Ba₂GdInSe₅ has a band gap of 2.24 eV.

What is the band gap of BaFe₂Al₉? It has none, as it is a metal.

BaPt₄Ge₁₂ is a metal (E_g = 0 eV).

Ba0.5Sr0.5Nb2O6 and BaZr0.9999Bi0.0001O3 have band gaps of 3.4 and 4.9 eV, respectively.

BaBiTe₃ is characterized by a band gap of 0.26 eV.